Measured properties

formula, source, value [muB per formula unit]
"BaO2 (I4/mmm, powder, 5 K): Magnetization per formula unit at 5 K in a field of 5 T, with 22.4% of Ba replaced by K (not saturated: nearly linear in field, no long-range order)", experimental, 0.015
"Cr2CoO4 (Fd-3m, powder, 30 K): Net magnetization per formula unit at 30 K in 5 T (ferrimagnetic, not fully saturated) of CoCr2O4 with 50% of the Co replaced by Mn, up from 0.21 muB undoped", experimental, 0.72
"Cr2CoO4 (Fd-3m): Low-temperature net magnetization of unstrained CoCr2O4 single crystals (zero strain, ferrimagnetic conical spiral state), the reference for biaxially strained (001) films", experimental, 0.08
"EuAl4Si2Rh (P4/mmm, 1.8 K): Remanent magnetization along c at 1.8 K (one third of saturation) with all of the Rh in EuRhAl4Si2 replaced by Ir; the same value is reported for the unsubstituted crystal, so it is unchanged", experimental, 2.3
"LaCoO3 (C2/c, 4.2 K): Approximate rise in magnetisation when a field of about 60 T drives LaCoO3 out of its non-magnetic ground state at a first-order spin-state transition; a partial polarisation, not the saturation moment", experimental, 0.5
"Fe3Si (Fm-3m): Saturation moment (approximate) of ferromagnetic Fe3Si, with all Fe spins parallel, per Fe3Si formula unit", experimental, 4.8
"BaO2 (I4/mmm, powder, 5 K): Magnetization per formula unit at 5 K in a field of 5 T, with 41.2% of Ba replaced by K (not saturated: nearly linear in field, no long-range order)", experimental, 0.068
"CrSb (P63/mmc, film): Ferromagnetic moment per formula unit of CrSb grown in the zinc-blende structure instead of the NiAs type: upper end of the measured range of 3 to 5 muB", experimental, 5